Band gap
- LaVO4: 3.5 eV
- Pb2Nb2Se4O15: 3.15 eV
- BiSnSbO6: 2.83 eV
- Bi4O5I2: 2.18 eV
- NiO: 3.85 eV
- BaZr0.999Bi0.001O3: 4.9 eV
- GdFeO3: 2.21 eV
- Mg3Pb3TeP2O14: 4.96 eV
- BiAgOS: 1.5 eV
- Be3Al2Si6O18: 8.9 eV